For GePt, the bandgap is zero. The bandgap of ThPt2B2C is 0 eV, as it is metallic.